Ag2SnTe3 ($E_g$ = 0.08 eV) is a narrow-gap material. The forbidden gap of Pb0.85Sn0.15Te (0.11 eV) is narrower than that of Bi2Te1.5S1.5 (0.2 eV). Sr2CdTeO6 has a wider forbidden gap (3.8 eV) than MnCdTe2 (2.1 eV). CdSe0.4Te0.6 exhibits a forbidden gap of approximately 1.4 eV.